Bi2TeO5
Bandgap: 3.21 eV

Bi2Te2.1Se0.9
Bandgap: 0.33 eV

ThTeO
Bandgap: 1.45 eV

Cs2TeI6
Bandgap: 1.5 eV